Laboratory data

Q: What work function has been measured for LaB6 (Pm-3m, (210) face)?
A: 2.2 eV.

Q: What work function has been measured for Pd (Fm-3m, (110) face)?
A: 5.1 eV.

Q: What work function has been measured for MoO2 (P21/c, surface, monoclinic distorted rutile)?
A: 5.2 eV.

Q: What work function has been measured for In (I4/mmm)?
A: 4.1 eV.

Q: What work function has been measured for Au (Fm-3m, surface, (111) face, fcc, 78 K)?
A: 5.5 eV.

Q: What work function has been measured for Cu3P (P63cm)?
A: 5.2 eV.

Task: give the experimental result for Mo (Im-3m, film, 295 K).
Answer: work function 4.6 eV

Task: give the experimental result for Mo (Im-3m, (116) face).
Answer: work function 4.3 eV

Q: What work function has been measured for Ta (Im-3m, (100) face)?
A: 4.1 eV.

Task: give the experimental result for MoS2 (P63/mmc, film, 3 layers).
Answer: work function 4.6 eV

Q: What work function has been measured for Fe (Im-3m, surface)?
A: 4.8 eV.

Task: give the experimental result for VTe2 (P-3m1, film, 1 layer, (001) face, 300 K).
Answer: work function 4.7 eV

Task: give the experimental result for LaB6.09 (Pm-3m, (100) face, 300 K).
Answer: work function 2.6 eV

Task: give the experimental result for C (P63/mmc, few layer, 2 layers, bilayer graphene, 300 K).
Answer: work function 4.4 eV

Task: give the experimental result for ZrS0.4Se1.6 (P-3m1, (001) face).
Answer: work function 5.3 eV

Task: give the experimental result for Li (Im-3m, nanostructure, 293 K).
Answer: work function 3 eV

Q: What work function has been measured for TiO2 (I41/amd, (001) face)?
A: 5.3 eV.

Task: give the experimental result for Cu (Fm-3m, surface, (110) face, fcc).
Answer: work function 4.4 eV

Q: What work function has been measured for Si (Fd-3m, surface, (001) face, diamond, 300 K)?
A: 5 eV.

Q: What work function has been measured for Na (Im-3m, nanostructure, 273 K)?
A: 2.8 eV.